SrMnGe2O6's band gap is 3.39 eV. The band gap is 1.35 eV in holmium manganite (HoMnO3), against 0.95 eV in KMnCuTe2. Manganese monoxide is a wide-gap material whose band gap is about 3.6 eV.